Table 5. Bandgap of some solids
Material	E_g (eV)
Hg0.316Cd0.684Se	1.03
HgI₂ (tetragonal)	2.13
holmia (Ho₂O₃)	5.3
holmium orthochromite (HoCrO₃)	3.29
holmium manganite	1.35
holmium	0